Laboratory data

Mg2SiO4 (Imma) | measured | elastic constant C66 98 GPa
SrClF (P4/nmm) | measured | elastic constant C66 32 GPa
Ca0.96Na0.04Al1.96Si2.04O8 (P-1) | measured | elastic constant C66 36 GPa
CH4N2S (Pnma, 293 K) | measured | elastic constant C66 0.7 GPa
Mn2SiO4 (Pnma, 295 K) | measured | elastic constant C66 45 GPa
BaTiO3 (P4mm) | measured | elastic constant C66 113 GPa
CdSe (P63mc) | measured | elastic constant C66 14 GPa
Si(NiO2)2 (Pnma, 293 K) | measured | elastic constant C66 71 GPa